Reported measurements

## Zn(CN)2 (Pn-3m, powder, cubic to orthorhombic): cubic to orthorhombic transition
Experimental results
value: 10 kbar

## LiLuF4 (I41/a): Pressure above which tetragonal scheelite LiLuF4 (I41/a) doped with 1.5 at.% Pr is seen to transform on compression to the fergusonite structure (C2/c), lowering the Pr site symmetry from S4 to C2
Experimental results
value: 100 kbar

## Ba (Im-3m, 298 K): Equilibrium pressure of the bcc (Ba I) to hcp (Ba II) transition at 25 °C on the NaCl pressure scale (midpoint of compression and release), at which the two phases have equal Gibbs energy; bcc is stable below it and hcp above
Experimental results
value: 54.7 kbar

## Sc (P63/mmc): Approximate pressure at which hcp Sc transforms to Sc-II on compression, marked by a fourfold rise of the electrical resistance
Experimental results
value: 170 kbar

## BaFe2Se3 (Pnma, powder, orthorhombic Pnma, 300 K): Pnma to Cmcm
Experimental results
value: 60 kbar

## CdS (Fm-3m): Approximate pressure at which rock-salt CdS transforms, on compression at room temperature, to a distorted polymorph indexed as the low-temperature KCN type (the change starts near 500 kbar)
Experimental results
value: 560 kbar

## NaBr (Fm-3m): Highest pressure to which the melting curve of NaBr was measured, with no triple point found on it (a lower bound on the pressure of any solid-solid-liquid triple point, not a transition)
Experimental results
value: 40 kbar

## Ba (Im-3m, 298 K): Equilibrium pressure of the bcc (Ba I) to hcp (Ba II) transition at 25 °C in a hydrostatic liquid (centre of the region of indifference), at which the two phases have equal Gibbs energy; bcc is stable below it and hcp above
Experimental results
value: 56.27 kbar

## TlI (Cmcm, polycrystal, 300 K): Pressure at which TlI transforms from the orthorhombic (Cmcm) structure to the CsCl type on hydrostatic compression at 300 K; the CsCl type is the high-pressure phase
Experimental results
value: 4.8 kbar